Sr5B4TeO14 (P4/mnc, 293 K) by measurement -> unit cell a = 7.601 Å, c = 10.401 Å, 12.52 Å³ per atom
SmH2 (Fm-3m) by measurement -> unit cell a = 5.363 Å
Fe0.51Co0.49 (Im-3m) by measurement -> unit cell a = 2.853 Å
MgPSe3 (R-3) by measurement -> unit cell a = 6.404 Å, c = 20.194 Å, 23.91 Å³ per atom
HoInRh (P-62m) by measurement -> unit cell a = 7.472 Å, c = 3.857 Å, 20.72 Å³ per atom
YFe6Ge6 (Cmcm, 250 K) by measurement -> unit cell a = 8.113 Å, b = 17.666 Å, c = 5.117 Å
Yb2O3 (Ia-3) by measurement -> unit cell a = 10.428 Å, 14.18 Å³ per atom
NaLa9(SiO4)6O2 (P63/m, powder, hexagonal oxyapatite, 295 K) by measurement -> unit cell a = 9.691 Å, c = 7.186 Å
C16H10CdN6S2 (P-1, 213 K) by measurement -> unit cell 11.54 Å³ per atom
CeNi3.75Ga1.25 (P6/mmm) by measurement -> unit cell a = 4.991 Å, c = 4.095 Å
CdTe (F-43m) by measurement -> unit cell a = 6.48 Å, 34.01 Å³ per atom
GdCoIn5 (P4/mmm) by measurement -> unit cell a = 4.568 Å
C3H5O7N7 (Pc, 170 K) by measurement -> unit cell 9.97 Å³ per atom
SrBi3 (Pm-3m, powder, AuCu3 structure, 300 K) by measurement -> unit cell a = 5.043 Å
Ba2ScIrO6 (Fm-3m, powder, 3 K) by measurement -> unit cell a = 8.139 Å
C8O4Se2 (Pnnm) by measurement -> unit cell a = 4.155 Å, b = 8.943 Å, c = 11.601 Å
CaC5O5 (P212121, 293 K) by measurement -> unit cell a = 5.868 Å, b = 6.78 Å, c = 18.424 Å, 16.66 Å³ per atom
ScTlTe2 (R-3m, powder) by measurement -> unit cell a = 4.213 Å, c = 24.099 Å
PbCu3Ru4O12 (Im-3) by measurement -> unit cell a = 7.472 Å
Li2NiO2F (Fm-3m) by measurement -> unit cell a = 4.1 Å
CaWO4 (I41/a) by measurement -> unit cell c = 11.372 Å
Zn0.85Cd0.15S (P63mc) by measurement -> unit cell a = 3.853 Å, c = 6.306 Å
Pb2Bi2Te2S3 (P-3m1, powder) by measurement -> unit cell a = 4.23 Å, c = 16.71 Å
C7H4Br (P21, 223 K) by measurement -> unit cell 11.65 Å³ per atom
BaZnSO (Cmcm, 240 K) by measurement -> unit cell a = 3.962 Å, b = 12.854 Å, c = 6.117 Å, 19.47 Å³ per atom
RbNdS2 (R-3m, powder) by measurement -> unit cell a = 4.189 Å, c = 22.89 Å
C26H6F4N4S4 (P-1) by measurement -> unit cell a = 7.758 Å, b = 7.83 Å, c = 9.406 Å
VPt2 (Immm, powder) by measurement -> unit cell b = 3.786 Å
GeSb4Te7 (P-3m1, powder) by measurement -> unit cell a = 4.27 Å, c = 23.84 Å
Mo2.85Al1.91Si4.81 (P6222) by measurement -> unit cell a = 4.693 Å, c = 6.551 Å
K2H4Pt(N2O5)2 (P-1, 293 K) by measurement -> unit cell a = 6.571 Å, b = 7.01 Å, c = 7.292 Å
Pd0.6Ag0.4 (Fm-3m) by measurement -> unit cell a = 3.956 Å